Task: give the experimental result for In2.67S3.5Se0.5 (Fd-3m).
Answer: unit cell a = 10.82 Å

Q: What unit cell has been measured for Er2Te5O13 (P-1)?
A: 15.2 Å³ per atom.

Q: What unit cell has been measured for Rb2TiSi3O9 (P63/m)?
A: a = 6.9 Å, c = 9.94 Å, 13.6 Å³ per atom.

Q: What unit cell has been measured for NdOF (Fm-3m, 298 K)?
A: a = 5.63 Å.

Task: give the experimental result for Al0.85In0.15N (P63mc, film).
Answer: unit cell a = 3.16 Å

Q: What unit cell has been measured for NiRuMnSn (Fm-3m, L2_1-type with Ni/Ru disorder on 4c/4d, 300 K)?
A: a = 6.14 Å.

Q: What unit cell has been measured for PrNb3O9 (P21/c, 293 K)?
A: 12.8 Å³ per atom.

Q: What unit cell has been measured for AlCuCCl4O (P-1, 298 K)?
A: 24.4 Å³ per atom.